SrSiN₂
Band gap: 4.2 eV

SiB₃
Band gap: 2.0 eV

LuPd₂Si₂
Band gap: 0 eV

Re₃Si₅Y₂
Band gap: 0 eV

Ca₃SiO
Band gap: 0.87 eV

Cu₂PbSiS₄
Band gap: 1.69 eV